Take the band gap of Pb2V3Se5O18 to be approximately 3.14 eV.

Rb2Cd(SeO3)2 (E_g = 4.75 eV) is a wide-gap material.